| Crystal | Band-gap energy (eV) |
|---|---|
| NbMg2 | 0 |
| Mg2Ge0.2Si0.8 | 0.79 |